Values from experiment

Ni (Fm-3m, polycrystal): V content at which ferromagnetism in Ni vanishes; the Curie temperature (630 K in pure Ni) and the spontaneous moment fall nearly linearly with added V by measurement -> value 11.6 at.% V